Band gap
- GdAlO3: 7.08 eV
- Gd4GaSbS9: 2.41 eV
- CsZnGdTe3: 2.12 eV
- Gd4Ti(SeO)4: 0.38 eV